Experimental results

composition & method & value [at.% Sn] \\
\hline
NbAl3 (I4/mmm, polycrystal): Highest Sn content found dissolved in NbAl3, with Sn substituting for Al, in at.% of all atoms (phase composition Nb 25.9, Al 70.4, Sn 3.7 +/- 0.2). It is for NbAl3 grains in an as-cast Nb-17Al-17Sn alloy, so it is not an equilibrium limit; annealing at 900 degC lowered it to 0.7-1.4 at.% & experiment & 3.7 \\